Table 7. Band-gap energy of some solids
Material	Eg (eV)
H₄Pb₃C₄Br₄O₄	3.71
Na₆Pb₃(PS₄)₄	2.7
Pb₃Th	0
Pb₃Se₂Br₂	1.48
Pb0.94Ge0.06Se	0.28
RbPb₂Br₄I	2.94